[experimental] Ce2RhIn8 (P4/mmm, alternating CeRhIn5 and CeIn3 layers, for Ce): ordered moment = 0.55 μB
[experimental] Er2Pt2O7 (Fd-3m, powder, cubic pyrochlore, for Er, 0.06 K): ordered moment = 3.4 μB
[experimental] MnC2(SN)2 (C2/m, powder, for Mn, 1.5 K): ordered moment = 4 μB
[experimental] CoSO4 (Pnma, for Co, 4.2 K): ordered moment = 3.2 μB
[experimental] Sr2Fe3Se2O3 (Pbam, powder, for Fe, 20 K): ordered moment = 3.4 μB
[experimental] CeCuAl3 (I4mm, the largest in an amplitude-modulated structure, below 2.7 K, by neutron diffraction, on a single crystal, for Ce): ordered moment = 0.28 μB
[experimental] MnAu2 (I4/mmm, for Mn): ordered moment = 3.5 μB
[experimental] Fe2SiO4 (Pnma, for Fe): ordered moment = 4.4 μB
[experimental] MgCr2O4 (I41/amd, powder, for Cr): ordered moment = 1.6 μB
[experimental] Li2VSiO5 (P4/nmm, at 1.44 K, by neutron diffraction, on a powder, for V): ordered moment = 0.63 μB
[experimental] N2PU2 (P-3m1, at 4 K, by neutron diffraction, for U): ordered moment = 1.7 μB
[experimental] Pr0.9Ca0.1MnO3 (Pnma, orthorhombic perovskite, for Mn, 5 K): ordered moment = 3.4 μB
[experimental] UNi2Si2 (I4/mmm, for U): ordered moment = 2.7 μB
[experimental] TiAlCo2 (Fm-3m, for Co): ordered moment = 0.35 μB
[experimental] CeAl3Pd2 (P6/mmm, at a low temperature, by neutron diffraction, on an annealed polycrystal, for Ce): ordered moment = 0.47 μB
[experimental] Y2BaCuO5 (Pnma, orthorhombic Pnma, for Cu): ordered moment = 0.55 μB
[experimental] Ba2YRuO6 (Fm-3m, powder, for Ru, 4.2 K): ordered moment = 2.1 μB
[experimental] Mn3Rh (Pm-3m, powder, for Mn, 77 K): ordered moment = 3.6 μB
[experimental] MnCoSi (Pnma, powder, for Mn): ordered moment = 2.2 μB
[experimental] LaFe4(CuO4)3 (Im-3, powder, for Fe, 50 K): ordered moment = 4 μB
[experimental] CoO (Fm-3m, powder, for Co, 100 K): ordered moment = 3.9 μB
[experimental] TlFeSe2 (C2/m, powder, for Fe): ordered moment = 2.1 μB
[experimental] Er2Ti2O7 (Fd-3m, give or take 0.2, at 0.3 K, by neutron diffraction, on a single crystal, for Er): ordered moment = 3.2 μB
[experimental] Fe2.87GeTe2 (P63/mmc, for Fe, 5 K): ordered moment = 1.6 μB
[experimental] NaMn(GeO3)2 (C2/c, powder, for Mn, 3 K): ordered moment = 1.9 μB
[experimental] BaFe2S3 (Cmcm, powder, orthorhombic ladder structure, for Fe, 4 K): ordered moment = 1.2 μB
[experimental] TbCu4Au (F-43m, powder, for Tb): ordered moment = 8.9 μB
[experimental] MnB2 (P6/mmm, powder, for Mn): ordered moment = 2.6 μB
[experimental] CoFeMnGe (F-43m, polycrystal, for Co, 295 K): ordered moment = 0.82 μB
[experimental] UPb3 (Pm-3m, roughly, for U): ordered moment = 1.7 μB
[experimental] Mn3V2O8 (Cmce, powder, for Mn, 3.04 K): ordered moment = 4 μB
[experimental] LaOMnAs (P4/nmm, powder, tetragonal, for Mn, 2 K): ordered moment = 3.3 μB